Sr2Co(BO3)2 possesses a band gap of 3.5 eV.

Sr2V2O7 is a semiconductor whose band gap is 2.97 eV.

Consider SrGe2O3S2, which has a band gap of about 3.73 eV.

Take the band gap of Sr2ZnCu2(SO)2 to be 2.7 eV.